Some typical values of the band gap are 0 eV for In2Mo6Te6, 0.17 eV for Dy2Mo2O7, 0 eV for LaMo6Se8, 2.7 eV for Sr2MgMoO6, 2.7 eV for Bi2MoO6 and 0 eV for BMo2.